Al0.44In0.56P's band gap is approximately 2.33 eV. Molybdenum monophosphide (MoP) is a metal, with no band gap. For Cs4GeP4Se12, the band gap is 2.0 eV. It takes 0.61 eV to lift an electron across the band gap of InAs0.76P0.24.